Experiments find that YbAsO4 (I41/amd) has a unit cell of a = 6.971 Å, c = 6.24 Å.
Experiments find that CeAl2 (Fd-3m) has a unit cell of a = 8.066 Å.
Experiments find that Rb3AuO (Pm-3m) has a unit cell of a = 5.501 Å, 33.29 Å³ per atom.
Experiment gives K2AuSb (Cmcm, powder) a unit cell of c = 6.5 Å.
Experiment gives Mn0.9Fe0.1NiGe (P63/mmc) a unit cell of a = 4.07 Å, c = 5.36 Å.
Experiment gives Zr2SC (P63/mmc, powder) a unit cell of a = 3.412 Å, c = 12.145 Å.
Experiments find that Y (P63/mmc) has a unit cell of a = 3.663 Å, c = 5.815 Å, 33.79 Å³ per atom.
Experiments find that C9H6O7Sr (P-1, 200 K) has a unit cell of 10.61 Å³ per atom.
Experiments find that Pu (Fm-3m) has a unit cell of a = 4.635 Å, 24.89 Å³ per atom.
Experiments find that CrHO2 (Pmn21) has a unit cell of a = 2.963 Å, b = 4.332 Å, c = 4.873 Å, 7.82 Å³ per atom.
Experiment gives MoI3 (Pmmn, orthorhombic, dimerized chains, 295 K) a unit cell of a = 12.318 Å, b = 6.409 Å, c = 7.118 Å.
Experiments find that Ca3.23Gd0.77Bi3 (I-43d, cubic anti-Th3P4, 200 K) has a unit cell of a = 9.578 Å.